Bandgap
- SrNi₅As₃: 0 eV
- Sr₃SiO: 0.84 eV
- Ca2.5Sr0.5Ti2O7: 3.9 eV
- SrCl₂: 7.5 eV